Ni2Mo3O8 possesses a band gap of 1.7 eV. The conduction band of Sr2ZnMoO6 lies around 2.7 eV above its valence band. Mo0.5Tc0.5 is metallic, so its band gap is 0 eV. For Li2CuMo2O8, $E_g$ = 1.54 eV.